FeP₂ has a band gap of approximately 0.37 eV. CaCd₂P₂ has a band gap of 1.58 eV.